The band gap of U3Sb4Rh3 is 0 eV, as it is metallic. Take the band gap of rhodium(III) sulfide to be 0.8 eV.